The accepted value for the bandgap of CsHgBr3 is around 3.0 eV. KHg is metallic, so its bandgap is 0 eV. The valence and conduction bands of SrHgGeSe4 are separated by approximately 2.42 eV. In0.4Ga1.6HgSe4 has a 1.99 eV bandgap. The bandgap is 2.9 eV in Cs2HgSe2, against 1.41 eV in HgBi2S4.